Experiment gives ErVO4 (I41/amd) a unit cell of a = 7.1 Å, c = 6.27 Å, 13.2 Å³ per atom.
Experiment gives CaGe0.2Si1.8 (R-3m, trigonal rhombohedral tr6 (CaSi2 type)) a unit cell of a = 3.86 Å.